YHg3
Band gap: 0 eV

HgCr2Se4
Band gap: 0.84 eV

Hg0.8Cd0.2Te
Band gap: 0.17 eV

MnHg
Band gap: 0 eV